Eg(LaN5Si3) = 4.5 eV.

The bandgap of LaOs4Sb12 is 0 eV, as it is metallic.

It takes around 3.9 eV to lift an electron across the bandgap of La2TiZnO6.

For La2C2I2, the bandgap is zero.

For La3Ir3O11, the bandgap is approximately 0.06 eV.

BiLa is a metal, with no bandgap.

Lanthanum dititanate is known to have a bandgap of 3.8 eV.

LaRu3Si2 has no bandgap: it is a metal.

The bandgap of LaAl3Pd2 is 0 eV, as it is metallic.

The bandgap of lanthanum oxide iodide is around 4.82 eV.